Be22Tc
Forbidden gap: 0 eV

ReBe22
Forbidden gap: 0 eV

NpBe13
Forbidden gap: 0 eV

beryllium sulphide
Forbidden gap: 5.5 eV

vanadium beryllide (VBe12)
Forbidden gap: 0 eV

beryllium aluminium silicate (Be3Al2Si6O18)
Forbidden gap: 8.9 eV

bismuth calcium niobate
Forbidden gap: 3.46 eV

Cs3Sb0.96Bi1.04Cl9
Forbidden gap: 2.83 eV

BaBiTe3
Forbidden gap: 0.26 eV

BiPd2
Forbidden gap: 0 eV